Measured properties

C15H24N2O4 (P1, 296 K) | lab-measured | unit cell 8.55 Å³ per atom
LuMn6GaGe5 (P6/mmm) | lab-measured | unit cell a = 5.178 Å, c = 8.153 Å
Sn0.97Co0.03O2 (P42/mnm, nanostructure) | lab-measured | unit cell a = 4.759 Å, c = 3.206 Å
Gd2NCl3 (Pbcn, powder) | lab-measured | unit cell b = 6.731 Å
SrMgNiH4 (P213) | lab-measured | unit cell a = 6.895 Å, 11.71 Å³ per atom
CuB2O4 (I-42d) | lab-measured | unit cell a = 11.506 Å, c = 5.644 Å, 8.90 Å³ per atom
HoNiAl (P-62m) | lab-measured | unit cell a = 6.985 Å, c = 3.828 Å
NbCrF6 (I4/mmm, 293 K) | lab-measured | unit cell a = 5.54 Å, c = 8.453 Å, 16.22 Å³ per atom
MoSi2 (P6422) | lab-measured | unit cell a = 4.64 Å
Zn(InS2)2 (P-3m1) | lab-measured | unit cell a = 3.85 Å, c = 24.68 Å
C6H2B2Cl2O4 (P-1, 100 K) | lab-measured | unit cell a = 4.411 Å, b = 6.761 Å, c = 7.515 Å
C2H6O6 (P21/c, powder, 298 K) | lab-measured | unit cell a = 6.121 Å, c = 11.89 Å
Cs2LiAl3F12 (R-3m) | lab-measured | unit cell a = 6.977 Å, c = 17.562 Å, 13.71 Å³ per atom
BaSF (C2/m, 293 K) | lab-measured | unit cell c = 7.393 Å
GdH4C4O7 (P-1, 293 K) | lab-measured | unit cell 10.15 Å³ per atom
MgPbF6 (R-3) | lab-measured | unit cell a = 5.25 Å, c = 13.96 Å, 13.88 Å³ per atom
BaGe4Rh2S6 (Pbca, 293 K) | lab-measured | unit cell a = 5.894 Å, b = 29.201 Å, c = 5.951 Å, 19.70 Å³ per atom
TmBPd3 (Pm-3m) | lab-measured | unit cell a = 4.111 Å, 13.90 Å³ per atom
BaMn2Bi2 (I4/mmm, powder, ThCr2Si2-type tetragonal, 300 K) | lab-measured | unit cell a = 4.49 Å, c = 14.687 Å
La4Rh2.91 (I-43d) | lab-measured | unit cell a = 8.922 Å
LiCaBO3 (Pbca) | lab-measured | unit cell a = 6.062 Å, b = 13.227 Å, c = 6.168 Å, 10.30 Å³ per atom
Cu0.696Sb0.018GaTe2 (I-42d, doped, chalcopyrite, Cu-deficient) | lab-measured | unit cell a = 5.97 Å, c = 11.859 Å
Zn0.37Mg0.63Se (P63mc) | lab-measured | unit cell a = 4.12 Å
H7PdC5SN3Cl2O (P212121, 294 K) | lab-measured | unit cell a = 4.347 Å, b = 13.583 Å, c = 16.411 Å, 12.11 Å³ per atom